The valence and conduction bands of CsInTe2 are separated by 2.16 eV.

Cs2AgTlCl6's band gap is about 1.96 eV.

The band gap of Cs2In2Cl6 (3.0 eV) is narrower than that of cesium lithium molybdate (CsLiMoO4) (4.2 eV).

With a band gap of 3.91 eV, CsPb2Cl1.77Br3.23 is a wide-gap material.

With a band gap of 2.72 eV, Cs2Ag2SnS4 is a semiconductor.